AgRhO2 is a semiconductor whose band gap is about 1.7 eV. Ti2Rh is metallic, so its band gap is 0 eV. CeRhSi3 has a band gap of 0 eV. It is a metal. For CeRhSn2, the band gap is zero. Rh2P has a band gap of 0 eV. It is a metal. What is the band gap of RhSc? It has none, as it is a metal.